Cs2SnCl2.35Br3.65
Band-gap energy: 3.4 eV

Cs₅P₅Se₁₂
Band-gap energy: 2.17 eV

CsInTe₂
Band-gap energy: 2.16 eV

Cs2SnBr4.25Cl1.75
Band-gap energy: 3.33 eV

Cs₂HgGe₃S₈
Band-gap energy: 3.27 eV

CsSnI₂Br
Band-gap energy: 1.4 eV